The accepted value for the bandgap of MgSn(OH)6 is around 4.09 eV. How wide is the bandgap in CH4N2O? It's 6.18 eV.